Pb3MgNb2O9
Band gap: 3.41 eV

Li2Co(WO4)2
Band gap: 2.96 eV

LaVO3
Band gap: 1.1 eV

LaGaS2O
Band gap: 3.0 eV